The band-gap energy is 0.14 eV for Cd0.245Hg0.755Te and 2.12 eV for PbHg3Ti4O12.